Table 3. Band-gap energy of some solids
Material	$E_g$ (eV)
LiInTe2	1.5
Li2SrSiS4	3.94
LiInSe2	2.86
Li2MnO3	2.17
LiBaF3	9.8
LiMgVO4	3.43